Reported measurements

By experiment, one obtains for La3Ga5SiO14 (P321, (01-10) face, load 0.49 N) a Knoop hardness of 7.7 GPa.